Values from experiment

## Re2Sb4O13 (P-1, 295 K)
Experimental results
unit cell: 15.76 Å³ per atom

## Tb2FeSi2 (C2/m)
Experimental results
unit cell: a = 10.566 Å, b = 4.152 Å, c = 10.015 Å

## MoSe2 (P63/mmc)
Experimental results
unit cell: a = 3.292 Å, c = 12.936 Å

## Ti0.954V0.135Cr1.911 (Fd-3m)
Experimental results
unit cell: a = 6.942 Å

## Tl2Sn(AsSe3)2 (P-3, 293 K)
Experimental results
unit cell: a = 6.996 Å

## CsTmP4H12O18 (C2/c)
Experimental results
unit cell: 11.15 Å³ per atom

## PbHf0.1Ti0.9Fe0.002O3 (P4mm)
Experimental results
unit cell: a = 3.918 Å, c = 4.115 Å

## CeCuMg (P-62m)
Experimental results
unit cell: a = 7.668 Å, c = 4.164 Å

## C2H5PNCl (P-1, 180 K)
Experimental results
unit cell: 11.81 Å³ per atom

## C16H24Br4N2Zn (P1, 293 K)
Experimental results
unit cell: 11.66 Å³ per atom

## GdAu (Pm-3m)
Experimental results
unit cell: a = 3.593 Å, 23.19 Å³ per atom

## Mg3P2H44O30 (P-1)
Experimental results
unit cell: 8.44 Å³ per atom

## C6H18Cl2N2Pd (C2/m, 293 K)
Experimental results
unit cell: a = 8.929 Å, b = 8.437 Å, c = 7.542 Å

## C7H7NO5S (P-1, 130 K)
Experimental results
unit cell: 10.45 Å³ per atom

## Sr0.97Eu0.03Al2O4 (P21)
Experimental results
unit cell: a = 8.442 Å, b = 8.822 Å, c = 5.157 Å

## Bi2Te1.5Se1.5I0.006 (R-3m)
Experimental results
unit cell: a = 4.259 Å, c = 29.748 Å